SrTi(PO4)2
Bandgap: 3.6 eV

copper diphosphide (CuP2)
Bandgap: 1.55 eV